{"formula": "CaGa (Cmcm): Solubility limit in CrB-type CaGa1-xSnx: the largest Ga fraction (1-x) reached by the solid solution that starts from CaSn, so it spans x = 0.59 to 1. From the other end, almost no Sn replaces Ga in CaGa itself", "source": "lab-measured", "value [Ga fraction of the Ga/Sn site]": 0.41}